The band gap is 3.2 eV for PrCrO3, 2.0 eV for CrPS4 (C2), 1.4 eV for HgCr2S4, 0.9 eV for CuSnCrS4, 0.2 eV for YCrB4 and 0 eV for Cr3Os.